For CaAs3, the band gap is around 0.17 eV.

$E_g$(Ca3V2O8) = 3.55 eV.